The band gap of Cr₃B₄ is 0 eV, as it is metallic.

KSr₄B₃O₉ has a 3.91 eV band gap.

The band gap of V₃B₂ is 0 eV, as it is metallic.

Calcium hexaboride is known to have a band gap of 1.0 eV.

Sr₃B₆Rh₈ is a metal (E_g = 0 eV).

Ba₅(BO₃)₃F (E_g = 5.3 eV) is an insulator.